For Ce₄Sb₃, the band gap is zero.

What is the band gap of C₂H₈CdI₂N₄S₂? It is 3.83 eV.

The conduction band of CdSiAs₂ lies around 1.55 eV above its valence band.

What is the band gap of Cd₃In₂Te₆? It is approximately 1.16 eV.

Ag₂CdSiS₄ ($E_g$ = 2.56 eV) is a semiconductor.

It takes about 2.05 eV to lift an electron across the band gap of SrCdSnS₄.

The band gap of Cd₃PCl₃ is 2.7 eV.

The band gap in CdP₄ amounts to 1.0 eV.

CsCdBr₃ has a 4.1 eV band gap.

For CdSiP₂, $E_g$ = 2.2 eV.